Laboratory data

In the laboratory, La1.86Sr0.14CuO4 (I4/mmm, tetragonal) shows an elastic constant C66 of 59 GPa.

In the laboratory, Ga2O3 (C2/m) shows an elastic constant C66 of 104 GPa.